| Compound | Band-gap energy (eV) |
|---|---|
| zirconium disilicide | 0 |
| La₃Pd₅Si | 0 |
| SmInO₃ | 4.12 |
| SmPt₂Si₂ | 0 |
| K₃Sm(AsS₄)₂ | 2.2 |
| samarium orthoniobate (SmNbO₄) | 4.95 |
| samarium oxide chloride (SmOCl) | 4.74 |
| Sm₂Mn₃Sb₄S₁₂ | 1.5 |
| KSmGeSe₄ | 2.2 |
| samarium | 0 |